[lab-measured] ScMn6Ge6 (P6/mmm, in an incommensurate double cone, at 1.5 K, by neutron diffraction, on a powder): magnetic order = antiferromagnetic
[lab-measured] Eu2SiN3 (Cmce, at 1.8 K, by magnetisation measurements): magnetic order = ferromagnetic
[lab-measured] U3Si2 (P4/mbm, down to 2 K, by heat capacity and resistivity, on a polycrystal): magnetic order = none
[lab-measured] DyNi2Si2 (I4/mmm, of the Dy moments, by neutron diffraction, at low temperature, for Dy): magnetic order = antiferromagnetic
[lab-measured] TaAlCo2 (Fm-3m): magnetic order = ferromagnetic
[lab-measured] Ba2LiOsO6 (Fm-3m, at low temperature): magnetic order = antiferromagnetic
[lab-measured] Pr2Rh3Ge5 (Ibam, down to 0.5 K, from the heat capacity, on a polycrystal): magnetic order = none
[lab-measured] CoSiTb (P4/nmm, of the Tb moments, in ferromagnetic layers stacked + + − − along c, at 2 K, by neutron diffraction, on a powder, for Tb): magnetic order = antiferromagnetic
[lab-measured] SrEr2O4 (Pnma, powder, orthorhombic Pnam): magnetic order = antiferromagnetic
[lab-measured] Yb2Ge2O7 (Fd-3m, in a Γ₅ pattern, with k = (0, 0, 0), at 0.05 K, by neutron diffraction, on a powder): magnetic order = antiferromagnetic
[lab-measured] BiCePt (F-43m, type I, k = (1, 0, 0), at low temperature): magnetic order = antiferromagnetic
[lab-measured] YbMn2Si2 (I4/mmm, of the Mn moments, for Mn): magnetic order = antiferromagnetic
[lab-measured] Ce3Te4 (I-43d, ceramic, cubic Th3P4 type): magnetic order = ferromagnetic
[lab-measured] ErSb (Fm-3m, in a type-II pattern, at 2.97 K, by neutron diffraction, on a single crystal): magnetic order = antiferromagnetic
[lab-measured] GdCr3(BO3)4 (R32, of the Cr moments, at 4.2 K, by antiferromagnetic resonance, on a single crystal, for Cr): magnetic order = antiferromagnetic
[lab-measured] GdH2 (Fm-3m, at low temperature): magnetic order = antiferromagnetic
[lab-measured] Ge2NiPr (Cmcm, of the Pr moments, at low temperature, for Pr): magnetic order = ferromagnetic
[lab-measured] CoF2 (P42/mnm, at low temperature): magnetic order = antiferromagnetic
[lab-measured] DyGeRh (Pnma, down to 1.8 K, by magnetic susceptibility, on a polycrystal): magnetic order = antiferromagnetic
[lab-measured] Ga12PdSm2 (P4/nbm, by magnetic measurements, on a single crystal, at low temperature): magnetic order = antiferromagnetic
[lab-measured] Y2CoGa8 (P4/mmm, down to 1.8 K, from the magnetic susceptibility, on a single crystal): magnetic order = none
[lab-measured] K(CoSe)2 (I4/mmm, at 3.5 K, by magnetometry and neutron diffraction, on a powder): magnetic order = ferromagnetic
[lab-measured] VF2 (P42/mnm, in a spiral along the c axis, at 1.3 K, by neutron diffraction, on a powder and single crystals): magnetic order = antiferromagnetic
[lab-measured] YVO3 (Pnma, low-temperature orthorhombic Pbnm): magnetic order = antiferromagnetic
[lab-measured] Cu2OSeO3 (P213, cubic): magnetic order = ferrimagnetic
[lab-measured] CeCrGe3 (P63/mmc, powder, hexagonal, face-sharing octahedra chains): magnetic order = ferromagnetic
[lab-measured] CeRh2 (Fd-3m): magnetic order = none
[lab-measured] NdB6 (Pm-3m, collinear, of type I, with k = (0, 0, 1/2), at low temperature): magnetic order = antiferromagnetic
[lab-measured] MnTe2 (Pa-3, in a noncoplanar pattern, by neutron diffraction, on a single crystal, at low temperature): magnetic order = antiferromagnetic
[lab-measured] Ca3Mn1.5Ru0.5O7 (Cmc21, orthorhombic n=2 Ruddlesden-Popper, Bb21m, 10 K): magnetic order = antiferromagnetic
[lab-measured] Ni3TeO6 (R3, trigonal (rhombohedral lattice), corundum-related): magnetic order = antiferromagnetic
[lab-measured] MgV2O4 (I41/a, tetragonal distorted spinel): magnetic order = antiferromagnetic